Sr₂ScO₃CuSe
Band gap: 2.95 eV

Ba₂LaBiO₆
Band gap: 1.6 eV

BaTeH₂(OF₂)₂
Band gap: 5.9 eV

AgRhO₂
Band gap: 1.7 eV